The forbidden gap is 2.12 eV for PbHg₃Ti₄O₁₂, 1.76 eV for SrPbO₃, 2.57 eV for CsPbBr₂Cl, 0.11 eV for Pb0.83Sn0.17Se, 0.25 eV for Pb0.97Ge0.03Se, 0 eV for YPd₂Pb, 1.68 eV for Ag₂PbGeS₄, 1.05 eV for PbSnS₂, 2.14 eV for Pb₃O₄ and 0 eV for Bi₂Pb.